Values from experiment

[experimental] Tm5(GeSb)2 (Cmce): unit cell = a = 14.73 Å, b = 7.788 Å, c = 7.834 Å
[experimental] Ho2Al3Si2 (C2/m): unit cell = 18.62 Å³ per atom
[experimental] MgH2O2 (P-3m1): unit cell = a = 3.142 Å, c = 4.766 Å, 8.15 Å³ per atom
[experimental] CoZnV4O8 (Fd-3m): unit cell = a = 8.382 Å
[experimental] Ce2CuGa12 (P4/nbm, 298 K): unit cell = a = 6.108 Å
[experimental] Ba3Sn2As4 (P21/c): unit cell = a = 8.066 Å, b = 19.861 Å, c = 7.931 Å
[experimental] USi3 (Pm-3m): unit cell = a = 4.03 Å, 16.36 Å³ per atom
[experimental] YbInPd2 (Fm-3m, powder): unit cell = a = 6.646 Å
[experimental] Fe4Mo (Im-3m): unit cell = a = 2.924 Å
[experimental] Cu0.9Co0.1MnSb (F-43m, half-Heusler C1b, 300 K): unit cell = a = 6.088 Å
[experimental] TiCo2Sn (Fm-3m): unit cell = a = 6.067 Å, 13.96 Å³ per atom
[experimental] YPd3 (Pm-3m): unit cell = a = 4.061 Å, 16.74 Å³ per atom